Take the bandgap of TlInGe₂Se₆ to be approximately 2.38 eV. The bandgap in Sr₂CdGe₂OS₆ amounts to approximately 3.13 eV. GePtYb is metallic, so its bandgap is 0 eV. Take the bandgap of SrCdGeSe₄ to be approximately 1.9 eV.